SrPt₂Sb₂ is a metal (Eg = 0 eV). CePtSi is a metal (Eg = 0 eV). Pt₃In₂ has no band gap: it is a metal. K₂PtI₆ (Eg = 1.36 eV) is a semiconductor.